Experimental results

- Bi4Ti2.95W0.05O12.05 (Aea2, doped, orthorhombic Aurivillius (m = 3), B2cb, 295 K): unit cell (experimental) a = 5.416 Å, b = 32.859 Å
- CuCo2S3.2Se0.8 (Fd-3m, 295 K): unit cell (experimental) a = 9.571 Å
- Gd6Ta4Al43 (P63/mcm, 293 K): unit cell (experimental) a = 11.105 Å, c = 17.885 Å, 18.02 Å³ per atom
- Rb2TbGaSi4O12 (C2/c, 293 K): unit cell (experimental) 15.33 Å³ per atom
- Ba0.85Ca0.15TiO3 (P4mm, 295 K): unit cell (experimental) a = 3.976 Å, c = 4.015 Å
- CoH14C4O8 (P21/c, 153 K): unit cell (experimental) 8.67 Å³ per atom
- Cu3Ge (Pmmn, film): unit cell (experimental) c = 4.555 Å
- CdH14C5N2Cl4 (P212121, 291 K): unit cell (experimental) a = 5.853 Å, b = 13.342 Å, c = 15.404 Å, 11.57 Å³ per atom
- Sn0.911In0.089S (Pnma, film): unit cell (experimental) a = 11.162 Å
- KAsO2 (Pbcm): unit cell (experimental) a = 7.151 Å, b = 7.48 Å, c = 5.392 Å, 18.03 Å³ per atom
- YbSmSe3 (Cmcm): unit cell (experimental) a = 3.978 Å, b = 13.04 Å, c = 9.86 Å, 25.57 Å³ per atom
- Fe0.5Ir0.5 (Fm-3m): unit cell (experimental) a = 3.749 Å
- Mn0.996Fe0.003Mg0.001CO3 (R-3c): unit cell (experimental) a = 4.776 Å, c = 15.69 Å
- La3Sn5 (Cmcm): unit cell (experimental) a = 10.352 Å, b = 8.29 Å, c = 10.652 Å
- Nb0.916Sc0.076Al3.008 (I4/mmm): unit cell (experimental) a = 3.838 Å, c = 8.618 Å
- BH5C5BrNF4 (C2/c, 273 K): unit cell (experimental) 12.44 Å³ per atom